| Crystal | $E_g$ (eV) |
|---|---|
| CuBi(PSe3)2 | 1.2 |
| copper indium selenide | 1.02 |
| Cu2Sn3S7 | 0.93 |
| RbTb2CuSe4 | 1.62 |